Experimental results

MoO2 (P21/c, film, monoclinic) was studied experimentally, and its highest zone-centre phonon equals 740 cm⁻¹.

CuP2 (P21/c, film, monoclinic, 300 K) was studied experimentally, and its highest zone-centre phonon equals 496 cm⁻¹.